{"formula": "Cs2SnI6 (Fm-3m, film)", "source": "measured", "ionisation energy [eV]": 6.4}